HoCrWO6 (Pna21, powder, polar orthorhombic, ordered Cr/W, Pna2_1 setting, 300 K) was studied experimentally, and its unit cell equals a = 10.872 Å, b = 5.166 Å, c = 7.31 Å.
As measured, BaAsHO4 (P21, 293 K) is found to have a unit cell of 14.31 Å³ per atom.
YbTlCu4 (F-43m) was studied experimentally, and its unit cell equals a = 7.155 Å.
As measured, CuPC2O8 (Pbca) is found to have a unit cell of a = 8.701 Å, b = 9.96 Å, c = 17.011 Å, 15.36 Å³ per atom.
As measured, Cs2NaFeCl6 (Fm-3m, 300 K) is found to have a unit cell of a = 10.34 Å, 27.64 Å³ per atom.
BiAu2 (Fd-3m) was studied experimentally, and its unit cell equals a = 7.958 Å.
As measured, SrAg5 (P6/mmm) is found to have a unit cell of a = 5.644 Å, c = 4.631 Å.
As measured, LiSb3O8 (P21/c, powder) is found to have a unit cell of b = 4.706 Å.
SrIrO3 (Pnma, powder, orthorhombic perovskite (GdFeO3-type)) was studied experimentally, and its unit cell equals a = 5.591 Å, b = 7.882 Å, c = 5.562 Å.
As measured, Mn3Rh (Pm-3m, powder) is found to have a unit cell of a = 3.815 Å.
As measured, Li2C2 (Immm) is found to have a unit cell of a = 3.656 Å, b = 4.834 Å, c = 5.442 Å.
C12H8Br2S (Pc, 100 K) was studied experimentally, and its unit cell equals 12.43 Å³ per atom.
As measured, HfN (Fm-3m, rocksalt) is found to have a unit cell of a = 4.521 Å.
Cu0.570Pd1.279Sn (P63/mmc) was studied experimentally, and its unit cell equals a = 4.353 Å, c = 5.503 Å.
CeZn (Pm-3m) was studied experimentally, and its unit cell equals a = 3.7 Å, 25.33 Å³ per atom.
Cu3As0.736Sb0.264S4 (I-42m, 297 K) was studied experimentally, and its unit cell equals a = 5.315 Å, c = 10.536 Å.
SmFe4P12 (Im-3) was studied experimentally, and its unit cell equals a = 7.799 Å.
As measured, BaTiO3 (Amm2) is found to have a unit cell of a = 3.986 Å, b = 5.674 Å, c = 5.69 Å, 12.87 Å³ per atom.
Si (Fd-3m, diamond cubic, 5 K) was studied experimentally, and its unit cell equals a = 5.43 Å.
As measured, Al3Nb (I4/mmm) is found to have a unit cell of a = 3.845 Å, c = 8.601 Å.
Ti0.8999Al0.1001 (P63/mmc) was studied experimentally, and its unit cell equals a = 2.929 Å, c = 4.675 Å.
As measured, Al2Si2H4O9 (Cc) is found to have a unit cell of 9.67 Å³ per atom.
ScC4NO10 (P6222, 293 K) was studied experimentally, and its unit cell equals a = 9.009 Å, c = 11.25 Å, 16.48 Å³ per atom.
InPaO4 (Fm-3m) was studied experimentally, and its unit cell equals a = 5.28 Å.
As measured, Sm4Ti(SeO)4 (C2/m, powder, 295 K) is found to have a unit cell of a = 15.892 Å, c = 9.709 Å.
As measured, TlCu2Se2 (I4/mmm) is found to have a unit cell of a = 3.852 Å.
As measured, C7H5N5 (P21/m, 296 K) is found to have a unit cell of 10.90 Å³ per atom.
H7C6IBrN (P-1, 123 K) was studied experimentally, and its unit cell equals 13.43 Å³ per atom.
FeV2O4 (Fd-3m, powder) was studied experimentally, and its unit cell equals a = 8.445 Å.
Fe2As (P4/nmm, powder, 295 K) was studied experimentally, and its unit cell equals a = 3.628 Å, c = 5.978 Å.
As measured, Er2Be2SiO7 (P-421m, powder, tetragonal, 4 K) is found to have a unit cell of a = 7.262 Å, c = 4.744 Å.
HoPdAl (Pnma, 295 K) was studied experimentally, and its unit cell equals a = 6.853 Å, b = 4.404 Å, c = 7.724 Å.